LaPt3Si is a metal, with no band gap. CaAlSiN3 is a wide-gap material with a band gap of 4.91 eV. SrSi2O2N2 has a 5.88 eV band gap. Y5Si3 is a metal, with no band gap. The conduction band of SiSe2 lies approximately 2.4 eV above its valence band. CrSiTe3 exhibits a band gap of 0.4 eV. Consider Al2(FeSi)3, which has a band gap of about 0.18 eV. RuSi0.5Ge0.5 has a 0.2 eV band gap. Cu2.07Zn1.06Ge0.86Si0.10Se4 is a semiconductor. Its band gap is about 1.36 eV. How wide is the band gap in Ag8SiSe6? It's 0.97 eV.